| compound | value [% of all lattice sites], experimental |
|---|---|
| YSi2 (P6/mmm, powder): Concentration of constitutional Si vacancies in AlB2-type yttrium disilicide prepared as YSi1.67, as a percentage of all lattice sites (Y plus Si) of ideal YSi2, with vacancies assumed to lie only on the Si sublattice; uncertainty 0.4, equal to about one Si site in six being empty | 11.4 |